UCu2Ge2 is metallic, so its band gap is 0 eV. Na2In2GeS6 is a wide-gap material whose band gap is 3.17 eV. HfGeTe4 has a 0.6 eV band gap. Y3Pt4Ge13 is a metallic conductor, and has no band gap.